| Material | E_g (eV) |
|---|---|
| Cr7C3 | 0 |
| Y2C3 | 0 |
| Ta2C | 0 |
| Cu(NCS)2 | 1.3 |
| C22H14 (P-1) | 1.78 |
| Na2HC3N3O3 | 5.06 |